Values from experiment

In the laboratory, CrSiTe3 (R-3, give or take 3, a mean over directions, at low temperatures, from magnetisation by Bloch's law, on single crystals) shows a spin stiffness of 20 meV Å².

According to lab measurements, Fe3Sn2 (R-3m, extrapolated to 0 K from 480 K and above, by small-angle inelastic neutron scattering) has a spin stiffness of 231 meV Å².